Laboratory data

formula & method & value [1e-4 cm2/s per kbar] \\
\hline
SiO2 (P3121, in the basal plane, 295 K): Pressure derivative of the thermal diffusivity (not conductivity) of alpha-quartz perpendicular to the c axis at room temperature, from measurements up to 33 kbar; positive means that the diffusivity rises with pressure & experiment & 3.1 \\